| Material | E_g (eV) |
|---|---|
| ZrN | 0 |
| SrNbO2N | 1.8 |
| Zr3N4 (I-43d) | 1.6 |
| CeN | 0 |
| NbN0.8 | 0 |
| Sr(ZnN)2 | 1.6 |